Cd0.2945Hg0.7055Te's band gap is around 0.22 eV. With a band gap of 1.99 eV, Zn0.33Cd0.67Se is a semiconductor. Consider K₂Cd(SeO₃)₂, which has a band gap of around 4.77 eV. Dicalcium lead tetraoxide is characterized by a band gap of approximately 2.94 eV. What is the band gap of calcium? It has none, as it is a metal. The conduction band of burnt lime (CaO) lies 7.0 eV above its valence band.